PdSbSe is a metal (E_g = 0 eV). Ge8Sb2Te11 exhibits a bandgap of 0.58 eV. The conduction band of antimony(III) telluride (Sb2Te3) lies 0.3 eV above its valence band. Consider zinc monoantimonide (ZnSb), which has a bandgap of around 0.56 eV. RbHgSbSe3 is characterized by a bandgap of 1.75 eV. With a bandgap of around 2.22 eV, antimony sulfide bromide (SbSBr) is a semiconductor. Bi1.5Sb0.5YO4Cl's bandgap is 2.1 eV. Zinc antimonate (ZnSb2O6) (E_g = 3.38 eV) is a wide-gap material. With a bandgap of around 1.7 eV, diantimony trisulfide (Sb2S3) is a semiconductor. Sr(SbO3)2 is a wide-gap material whose bandgap is around 5.0 eV.